Some typical values of the band gap are 1.46 eV for Gd4O4Se3, 1.83 eV for ZnSc2S2.8Se1.2, 1.4 eV for RhSeCl, 1.55 eV for Sn2SbS1.5Se0.5I3, 1.87 eV for NaAsSe2 and 0.28 eV for Pb0.91Ge0.09Se.